The band gap in Zn4B6O13 amounts to 5.8 eV.

UB4 is a metallic conductor, and has no band gap.

The valence and conduction bands of Bi4B2O9 are separated by 3.02 eV.

The conduction band of KZn2BO3Cl2 lies 6.39 eV above its valence band.

For Pd5B2, the band gap is zero.

VB has no band gap: it is a metal.